The energy gap is 2.05 eV for gallium(II) selenide, 0.4 eV for FeGa2.634Al0.366, 2.28 eV for Cu0.665Ga0.635Ge0.36S2, 3.54 eV for LiBa2GaS4, 2.89 eV for Zn0.07Ga0.93N0.93O0.07 and 0 eV for ZrNi2Ga.